It takes about 0.86 eV to lift an electron across the band gap of SnS0.1Se0.9. The valence and conduction bands of CuIn0.88Ga0.12Se2 are separated by approximately 1.02 eV. AgCd2GaSe4 is a semiconductor whose band gap is approximately 1.7 eV. The valence and conduction bands of CuCd2InSe4 are separated by 1.05 eV. Consider zirconium triselenide, which has a band gap of around 1.1 eV. What is the band gap of HfS1.36Se0.64? It is 1.66 eV.